Measured properties

Ta (Im-3m, film, 295 K): Slope of the bcc Ta-Ti lattice constant with Ta mole fraction x, from the linear fit a = 3.2718 A + 0.0274 A * x over 34 to 86 at.% Ta; positive means that replacing Ta by Ti shrinks the cell, by 0.000274 A per at.% Ti by measurement -> value 0.0274 A per unit Ta mole fraction